compound	value (measured) [10^-3 GPa^-1]
Li2O (Fm-3m, powder): Relative pressure coefficient (1/frequency)(d frequency/dP) of the Raman-active T2g phonon of antifluorite Li2O under near-hydrostatic compression, not biaxial strain, evaluated at 50 GPa and room temperature, where the mode lies at 758 cm-1. Positive means the frequency rises with compression; uncertainty 0.5 in the same unit	5.5